| Compound | Bandgap (eV) |
|---|---|
| BiI3 | 1.7 |
| CuBi(WO4)2 | 1.8 |
| Bi4Ge3O12 | 4.1 |
| CaPd2Bi2 | 0 |
| LaBi2ClO4 | 2.79 |
| BiO2 | 2.0 |
| AgSb0.3Bi2.7S5 | 0.6 |
| Cs3Bi1.6Sb0.4Br9 | 2.52 |
| CoBi | 0 |
| AgPbBiTe3 | 0.28 |